- InTe (I4/mcm, polycrystal): Slope dc/dx of the tetragonal lattice constant c with the fraction x of Te replaced by Se in InTe1-xSex, from a linear fit over x = 0 to 0.5 with c = 7.1452 A at x = 0 (negative: c shrinks as Se is added): value (lab-measured) -0.381 A per unit x